Pb2As2S5 is known to have an energy gap of 1.64 eV.

V3AsN is a metal ($E_g$ = 0 eV).

For Th3As4, the energy gap is 0.43 eV.

PdPAs is a narrow-gap material whose energy gap is around 0.45 eV.

Another example is rhodium diarsenide, with an energy gap of about 1.15 eV.

The energy gap of manganese arsenide (MnAs) is 0 eV, as it is metallic.

The energy gap in GaP0.8As0.2 amounts to approximately 2.2 eV.

The accepted value for the energy gap of Na0.35K0.65AsSe2 is around 2.01 eV.

Germanium monoarsenide is a semiconductor whose energy gap is 0.8 eV.

Iron arsenide (FeAs) is a metallic conductor, and has no energy gap.